The band gap of MnSb₂S₄ is 1.0 eV. Cd0.89Mn0.11Te and MnPS₃ have band gaps of 1.75 and 3.0 eV, respectively. The band gap of LaMnPO is approximately 1.0 eV. MnAs₃H₄S₆N is characterized by a band gap of 2.08 eV. Na₂MnGe₂Se₆ is characterized by a band gap of around 1.93 eV.